cobalt(III) oxide
Bandgap: 1.8 eV

LuCoC2
Bandgap: 0 eV

CoC2(SN)2
Bandgap: 3.2 eV

CoNb3S6
Bandgap: 0 eV